The valence and conduction bands of Ta2NiS5 are separated by 0.27 eV. Ta3Ir is a metal (E_g = 0 eV).